With a band gap of 8.1 eV, AlPO₄ is an insulator.

CeAl₃Ni₂ has a band gap of 0 eV. It is a metal.

It takes 3.6 eV to lift an electron across the band gap of LiAlSe₂.

Take the band gap of CuAlGaO₄ to be approximately 1.87 eV.